The conduction band of Li₂HgGeSe₄ lies about 2.27 eV above its valence band. The band gap of Li₂ZnGeSe₄ is around 2.5 eV. The band gap of NbSe₃ is 0 eV, as it is metallic. PbTe0.6Se0.35S0.05 ($E_g$ = 0.31 eV) is a narrow-gap material. Consider K₂Cd(SeO₃)₂, which has a band gap of about 4.77 eV. Na0.2K0.8AsSe2 has a 2.07 eV band gap.